Consider Ca₃Al₂Ge₃O₁₂, which has a gap of around 6.0 eV. Zr₃Al₂ has no gap: it is a metal. Hafnium trialuminide has no gap: it is a metal. Au₂Al has a gap of 0 eV. It is a metal. What is the gap of uranium dialuminide (UAl₂)? It has none, as it is a metal. Consider VAl(TeO₄)₂, which has a gap of approximately 2.9 eV. Er₂Al₃Si₂ is a metal ($E_g$ = 0 eV). The gap of Cu₃Al₂ is 0 eV, as it is metallic. Zirconium trialuminide is a metallic conductor, and has no gap. Consider Al0.08In1.92Se3, which has a gap of 1.8 eV.